The band gap is 3.1 eV for SbNbO₄, 0.2 eV for Nb₃Se₁₂I, 0 eV for Nb₃Ag, 1.8 eV for Hg₂Nb₂O₇, 0 eV for OsNb, 4.2 eV for magnesium metaniobate, 0 eV for Nb₃Rh, 0 eV for GeNb₂, 0 eV for Nb₂PdSe₅ and 0 eV for niobium diboride (NbB₂).